Experimental results

composition, source, value [K]
"Mn2In2O7 (Fd-3m, powder): Ferromagnetic Curie temperature of pyrochlore In2Mn2O7 (Mn spins order parallel below it), as quoted from Troyanchuk et al. 1988", experimental, 132
"Fe3GeTe2 (P63/mmc, film, 1 layer): Ferromagnetic Curie temperature of a one-layer Fe3GeTe2 sheet (out-of-plane easy axis), lowered from about 220 K in the bulk", experimental, 130
"Eu(PPd)2 (I4/mmm): Temperature of the second, lower antiferromagnetic transition (probably a spin reorientation of the Eu moments) when all P in EuPd2P2 is replaced by As (x = 1, EuPd2As2)", experimental, 5.5
NbSe2 (P63/mmc): Superconducting transition temperature of the bulk crystal (thick limit of a series over number of layers; it falls as the sheet is thinned), experimental, 7.2
"EuS (Fm-3m, polycrystal): Neel temperature (approximate) of rock-salt EuS0.08Se0.92, i.e. EuS with 92% of the S replaced by Se; the order is antiferromagnetic, of the NNSS (up-up-down-down (111) planes) type, rather than ferromagnetic as in S-richer alloys", experimental, 4
CuGeO3 (Pmma): Spin-Peierls (spin-singlet dimerisation) transition temperature of CuGeO3 with 2.4% of the Cu (not Ge) replaced by Zn; 14.04 K undoped, experimental, 11.6
Co (P63/mmc): Approximate temperature at which hcp Co containing 0.85 at.% Fe changes martensitically to double-hcp (ABAC) stacking order on heating, experimental, 590
"SiNi2 (Pnma, nanostructure): Van 't Hoff slope B of the Cu solubility in δ-Ni2Si coexisting with Cu-rich solid solution, in the fit ln(Cu content in at.%) = 3.648 - B/T over 698-873 K. Positive B means that dissolving Cu is endothermic: the Cu content, of order 1 at.%, rises with temperature", experimental, 2787
"V2ZnO4 (Fd-3m): Spin-glass freezing temperature (no long-range magnetic order) of the spinel with 80% of the Zn replaced by Li, Li0.8Zn0.2V2O4, from zero-field-cooled magnetization", experimental, 5
"CoSi (P213): Spin-glass freezing temperature (no long-range magnetic order) of B20 Co0.5Mn0.5Si, that is CoSi with 50% of the Co replaced by Mn, from the AC susceptibility peak at 10 Hz; pure CoSi is diamagnetic", experimental, 9.65
"Bi3S3O2 (I4/mmm, polycrystal): Superconducting ordering temperature of Bi3O2S3 under a hydrostatic pressure of 6 kbar (0.6 GPa), down from about 4.0 K at ambient pressure, from magnetic susceptibility", experimental, 3.3
"NbB2 (P6/mmm, polycrystal): Superconducting transition temperature (midpoint of the resistive drop) of NbB2 with 50% of the Nb replaced by Mo; pure NbB2 showed no superconductivity", experimental, 5.25
"MnO2 (Fd-3m, powder): Curie-Weiss temperature of spinel-type λ-MnO2 with residual lithium (Li0.10MnO2), fitted above 125 K; negative means net antiferromagnetic coupling between Mn spins; uncertainty 4 K", experimental, -104
"SnSe (Fm-3m, film): Approximate temperature at which rock-salt Sn0.5Pb0.5Se (50% of Sn replaced by Pb) starts to transform on cooling to the layered orthorhombic GeS-type (Pnma) structure. The transition is reversible and hysteretic, and ends near 80 K", experimental, 150
"Cu (Fm-3m, powder): Curie temperature (ferromagnetic to paramagnetic, approximate) of the fcc solid solution in which 44% of the Cu atoms are replaced by Fe; pure Cu has no magnetic order", experimental, 350
"Mn2AlB2 (Cmmm): Neel temperature (antiferromagnetic order) of undoped Mn2AlB2, the reference for the Fe-substituted crystals", experimental, 315
"MnSiN2 (Pna21): Néel temperature of MnSiN2, below which the Mn spins order antiferromagnetically, as measured by Wintenberger and co-workers in 1977", experimental, 453
Cr2CoO4 (Fd-3m): Curie temperature (paramagnetic to collinear ferrimagnetic order on cooling) of CoCr2O4 with half of the Co replaced by Fe2+ (Co0.5Fe0.5Cr2O4), experimental, 86
"Sr2FeClO3 (P4/nmm, powder): Néel temperature of Sr2FeO3Cl, from the temperature dependence of the Mössbauer hyperfine field. Below it the Fe3+ spins order antiferromagnetically within each Fe plane (checkerboard, k = (1/2 1/2 0)), with moments lying in the basal plane", experimental, 311
"Cr (Im-3m): Antiferromagnetic (spin-density-wave) ordering temperature of Cr with 0.32 at.% Ge, the triple point where the paramagnetic, commensurate and incommensurate spin-density-wave states meet", experimental, 304
"BaMg(CO3)2 (R-3m): Temperature (±3 K) below which R-3m norsethite orders at ambient pressure by a coupled rotation of its CO3 groups, a tricritical displacive transition. The observed low-temperature phase is an R-3c superstructure with doubled c, rather than R32 or C2/c", experimental, 363
"Cr2CdSe4 (Fd-3m): Ferromagnetic Curie temperature of Ti-substituted CdCr2Se4, Cd[CrxTiy]Se4 with y = 0.07, 0.42 and 0.59 Ti per formula unit; one value is given for all three, as it depends only slightly on the Ti content", experimental, 130
"ZrMnP (Pnma): Ferromagnetic Curie temperature (approximate) when Hf replaces all the Zr (isostructural HfMnP), down from about 370 K in ZrMnP", experimental, 320
"CoB (Pnma): Ferromagnetic Curie temperature of Co0.4Mn0.6B, that is CoB with 60% of the Co replaced by Mn", experimental, 459
"MnNi (Pm-3m, polycrystal): Martensite start temperature Ms (cubic B2 to tetragonal L1_0 on cooling) of undoped Ni50Mn50, the reference for the series in which Al replaces Mn and lowers it", experimental, 970
"FeGe (P213, polycrystal): Magnetic ordering temperature of cubic FeGe with 25% of the Fe replaced by Mn (Fe0.75Mn0.25Ge), the composition at which the helical order becomes ferromagnetic", experimental, 240
"FeTe (P63/mmc, powder): Antiferromagnetic (collinear) ordering temperature of the layered PbO-type (P4/nmm) form of FeTe, composition Fe1.068Te; the transition is first order and comes with a small monoclinic distortion", experimental, 67
Ba(NiAs)2 (I4/mmm): Onset temperature on cooling of the structural transition of BaNi2As2 from tetragonal to the low-symmetry phase (indexed as triclinic) under 2.4 GPa; it is 135 K at ambient pressure, experimental, 120
"SnTe (Fm-3m, 6-layer polytype, film, 0.63 nm): Ferroelectric ordering temperature (in-plane polarisation) of a (001) SnTe film one unit cell (0.63 nm) thick, raised from about 100 K in the bulk crystal", experimental, 270
"Ga2FeS4 (P-3m1): Spin-freezing temperature of the Fe spins in FeGa2S4, from the kink and the splitting of field-cooled and zero-field-cooled susceptibility at 0.1 T; the triangular Fe planes have only short-range antiferromagnetic correlations, with no long-range order", experimental, 16
"CaTiO3 (Pnma): Temperature at which CaTiO3 becomes cubic Pm-3m, from the intermediate tetragonal I4/mcm phase, on heating at ambient pressure (loss of octahedral tilts; +/-2 K)", experimental, 1635
"TiSe2 (P-3m1): Ordering temperature of the commensurate 2x2x2 charge-density wave in TiSe1.86S0.14 (7% of Se replaced by S), +/- 6 K, against 203 K in pure TiSe2", experimental, 198